Zn5In2S8 has a 2.84 eV band gap.

For SmInO3, $E_g$ = 4.12 eV.